tungsten monoboride (WB)
Band gap: 0 eV

copper tungsten sulfide
Band gap: 2.1 eV